Band gap
- Ba₂DySbO₆: 4.52 eV
- ZnDy₂S₄: 3.1 eV
- dysprosium(III) oxide: 5.0 eV
- DyMo₆S₈: 0 eV